Band gap
- Bi₄BrI₃O₄: 1.78 eV
- Cs3Sb1.86Bi0.14Cl9: 2.88 eV
- LaOBiS₂: 1.0 eV
- TbV₂BiO₈: 2.62 eV
- Na0.5Bi2.5Nb2O9: 3.46 eV
- BiS₂: 1.1 eV